Reported measurements

According to lab measurements, CrOCl (Pmmn, by x-ray diffraction under pressure, on a single crystal) has a pressure derivative of the bulk modulus of 9.5.
In the laboratory, Cr (Im-3m, in a third-order Birch–Murnaghan fit, at room temperature, by x-ray diffraction under pressure, on a powder) shows a pressure derivative of the bulk modulus of 4.7.
According to lab measurements, C (Fd-3m, give or take 0.7, by ultrasonic measurements under pressure) has a pressure derivative of the bulk modulus of 4.
In the laboratory, NbN (P63/mmc, at room temperature, by ultrasonic interferometry, on a polycrystal) shows a pressure derivative of the bulk modulus of 3.8.